Band gap
- Ba1.8H2.6I: 3.1 eV
- C28H20F4N6: 0.81 eV